Laboratory data

By experiment, one obtains for WS2 (R3m, nanostructure, 1 layer, scanning tunnelling spectroscopy, 295 K) a band gap of 2.4 eV.